CaMgZnN2
Forbidden gap: 2.45 eV

CaMg1.42Zn0.58N2
Forbidden gap: 2.8 eV

CaTaO2N
Forbidden gap: 2.4 eV

Ca5As2(NH)2
Forbidden gap: 2.01 eV

Ca2Sb2O7
Forbidden gap: 4.02 eV

CaSe
Forbidden gap: 3.85 eV